Ba3Sc1.5In0.5O5Cu2S2 is characterized by a band gap of 2.8 eV. What is the band gap of Ce3PdIn11? It has none, as it is a metal. AgIn(WO4)2 (Eg = 3.12 eV) is a wide-gap material. For In2Mo15Se19, the band gap is zero. Another example is NaInO2, with a band gap of around 3.9 eV. The band gap is 2.0 eV in SnIn4S8, against 0.48 eV in In4Te3. Sr2InSbO6 has a wider band gap (4.2 eV) than CuInTe2 (0.95 eV). Take the band gap of CuInS2 to be 1.53 eV.